TaPbS2 is a metal (Eg = 0 eV).

The accepted value for the band gap of lead sulphide (PbS) is 0.41 eV.

PbTa4O11 is a wide-gap material whose band gap is around 3.8 eV.

It takes around 0.28 eV to lift an electron across the band gap of AgPbBiTe3.